YB2Ru3 is a metallic conductor, and has no band gap. What is the band gap of Ru? It has none, as it is a metal. RuTe2 and RuP4 have band gaps of 0.25 and 0.38 eV, respectively. YRu4P12 is a metallic conductor, and has no band gap. Consider Ru2Si3 (orthorhombic), which has a band gap of approximately 1.08 eV.